For LiIO3, $E_g$ = 4.37 eV. The bandgap in LiI amounts to 6.1 eV. CaI2 possesses a bandgap of 6.0 eV. BiI ($E_g$ = 0.14 eV) is a narrow-gap material. The bandgap is 3.3 eV in LaI3, against 3.1 eV in Ba1.764H2.529I.